- SrFeO3 (Pm-3m): Approximate solubility limit of Al in oxygen-deficient SrFe1-xAlxO3-δ: the cubic perovskite solid solution, with Fe and Al randomly distributed, forms from x = 0 up to about this x: value (measured) 0.35 Al fraction x on the Fe site